composition, source, band gap [eV]
"ZnO (P63mc, film, optical absorption edge)", measured, 3.1
"GeO2 (P42/mnm, rutile, optical absorption, 10 K)", measured, 4.7
"Zn0.96Ga0.04O (P63mc, film, Tauc plot from transmittance)", measured, 3.3
"CeTmS3 (Pnma, diffuse reflectance)", measured, 1.3
"WO3 (P21/c, nanostructure, UV-vis diffuse reflectance)", measured, 2.6
"CsYHgSe3 (Cmcm, (001) face, single-crystal optical absorption)", measured, 2.5
"Ga0.49In0.51P (F-43m, zincblende alloy, photoluminescence)", measured, 1.9
"Cs2SnI5Br (Fm-3m, optical absorption edge)", measured, 1.4